| Material | Band gap (eV) |
|---|---|
| Bi2Mo0.94W0.06O6 | 2.56 |
| CsHf0.5W1.5O6 | 3.5 |
| lithium tungstate | 4.1 |
| CsLi0.2W1.8O6 | 3.5 |
| CsNbWO₆ | 3.5 |
| Zn₃WN₄ | 4.0 |
| strontium nickel tungstate | 3.17 |
| copper tungsten sulfide (Cu₂WS₄) | 2.1 |
| KGd(WO₄)₂ | 4.3 |
| Cs2WO1.3Cl4.7 | 1.35 |